What is the energy gap of NaGe3P3? It is approximately 2.06 eV.

How wide is the energy gap in Cs2NaLa0.995Ce0.005Br6? It's approximately 5.95 eV.